Measured properties

composition, source, unit cell
"Al2O3 (R-3c, corundum, hexagonal setting)", measured, "a = 4.76 Å, c = 12.995 Å"
HgPt (P4/mmm), measured, "a = 2.971 Å, c = 3.825 Å, 16.88 Å³ per atom"
"Gd2Fe17 (P63/mmc, hexagonal Th2Ni17-type, 300 K)", measured, "a = 8.496 Å, c = 8.341 Å"
"Fe3H24C6Se4N6 (P-1, 293 K)", measured, 10.56 Å³ per atom